ScRuSi has a band gap of 0 eV. It is a metal.

CeRhSi2 has a band gap of 0 eV. It is a metal.

The band gap of SrMg3SiN4 is approximately 3.9 eV.

CaMgSi is known to have a band gap of about 0.26 eV.